Reported measurements

formula	unit cell (measured)
C11H10O2 (P21, 290 K)	9.5 Å³ per atom
C8H16Au2N8Pt (P-1, 90 K)	10.8 Å³ per atom
C5H6O2N2S (P-1, 100 K)	10.0 Å³ per atom
ZnH5C5SNO3 (P21/c, 273 K)	11.5 Å³ per atom
C2H4O2SSe (Pc, 173 K)	a = 5.62 Å, b = 5.43 Å
Zr3Si2 (P4/mbm, powder)	c = 3.7 Å
K2MnSe2O6 (R-3m)	a = 5.62 Å, c = 18.67 Å, 15.4 Å³ per atom
Gd2TeO2 (I4/mmm)	a = 3.96 Å, c = 12.53 Å
C5H8ON4 (P21/c, 100 K)	8.9 Å³ per atom
LaB2ClO4 (P-1)	a = 4.24 Å, b = 6.62 Å, c = 8.19 Å
ReTe3Br5 (P21)	32.0 Å³ per atom
Sr2FeO3F (P4/nmm, 293 K)	a = 3.86 Å, c = 13.17 Å, 14.0 Å³ per atom
C9H10 (P21/c, 296 K)	8.6 Å³ per atom
C10H7BrN2 (P21/c, 120 K)	11.0 Å³ per atom
BaSnS3 (Pnma)	a = 8.53 Å, b = 3.93 Å, c = 14.52 Å
Os2O3F7 (P21/c, 133 K)	13.6 Å³ per atom
CaAl4O7 (C2/c)	12.3 Å³ per atom
Zr6FeTe2 (P-62m)	a = 7.75 Å, c = 3.63 Å
SbClO2F6 (P2/c, 100 K)	14.9 Å³ per atom
CoCu2B2O6 (P21/c)	9.9 Å³ per atom
ZnO (Fm-3m, polycrystal)	a = 4.28 Å
LuIr (Pm-3m)	a = 3.33 Å, 18.5 Å³ per atom
MgH1.9F0.1 (P42/mnm, 295 K)	a = 4.52 Å, c = 3.02 Å
SnH12C6N2Cl4O2 (P-1, 120 K)	12.3 Å³ per atom